RbSc(SeO3)2
Band gap: 4.9 eV

RbFe2As2
Band gap: 0 eV

RbCdCO3F
Band gap: 5.35 eV

RbAgSe4
Band gap: 1.58 eV

RbTb2CuSe4
Band gap: 1.62 eV

RbPbPSe4
Band gap: 2.07 eV

RbPb2Cl5
Band gap: 4.83 eV

Rb6Ta4S25
Band gap: 2.35 eV

Bi2Rb
Band gap: 0 eV

Rb2TeCl6
Band gap: 2.38 eV